The band gap is 0 eV for Ru₂Th and 0 eV for ThBe₁₃.